How wide is the bandgap in Sr(SbO3)2? It's about 5.0 eV.

ErNi0.96Sb exhibits a bandgap of about 0.1 eV.

Calcium diantimonide is a metal, with no bandgap.

The valence and conduction bands of K3Sb (α) are separated by approximately 1.1 eV.

Take the bandgap of TlSbSe2 to be about 0.82 eV.

What is the bandgap of TiIrSb? It is about 2.4 eV.

Antimony selenide (Sb2Se3) is a semiconductor with a bandgap of 1.2 eV.

The accepted value for the bandgap of sodium metaantimonate (NaSbO3) is about 3.6 eV.

K6Sb12O18(SbS3)2 exhibits a bandgap of 2.25 eV.

CeAuSb2 is a metal (E_g = 0 eV).